What is the band gap of Mo0.5Ru0.5? It has none, as it is a metal.

MoIr has no band gap: it is a metal.

The band gap of TlMo6O17 is 0 eV, as it is metallic.

The band gap of Bi4MoWO12 (2.59 eV) is narrower than that of Y2Mo4O15 (3.5 eV).

With a band gap of 4.6 eV, Ge0.969Ga0.026Mo0.005O2 is a wide-gap material.